Os₄Al₁₃
Gap: 0 eV

OsP₄
Gap: 0.4 eV

Ca₂FeOsO₆
Gap: 1.2 eV

AlOs
Gap: 0 eV